ScPO4
Bandgap: 7.2 eV

Na2IrO3
Bandgap: 0.42 eV

NaTePO5
Bandgap: 3.83 eV

Ta0.5Hf0.5N0.5O1.5
Bandgap: 2.27 eV